Some typical values of the band-gap energy are 4.35 eV for Sr2SiS4 and 2.4 eV for silicon(IV) selenide (SiSe2).